| Material | Eg (eV) |
|---|---|
| MgB2 | 0 |
| CoB | 0 |
| TbB12 | 0 |
| Ba2Ca(BO2)6 | 6.97 |
| UIr3B2 | 0 |
| B12As2 | 3.47 |